Mn2As4H32S16N8's forbidden gap is around 2.31 eV.

Ytterbium monosulfide is a semiconductor with a forbidden gap of 1.0 eV.

The forbidden gap of RbZnAgS2 is about 2.05 eV.

Consider Cu2SrGeS4, which has a forbidden gap of 2.8 eV.